Cu3AsS4 exhibits a band gap of 1.24 eV. BiCu has no band gap: it is a metal. How wide is the band gap in NaHfCuSe3? It's 1.3 eV. Take the band gap of CuIn3Se5 to be around 1.21 eV. K2Cu2GeS4's band gap is 2.3 eV. BaGdCuSe3 is a semiconductor. Its band gap is approximately 1.96 eV. CuGe2P3 is a semiconductor with a band gap of around 0.9 eV. Consider CuInSe2, which has a band gap of around 1.02 eV. The conduction band of CuYO2 lies 3.5 eV above its valence band. Cu2.10Zn1.02Ge0.77Si0.20Se4 is a semiconductor. Its band gap is 1.41 eV.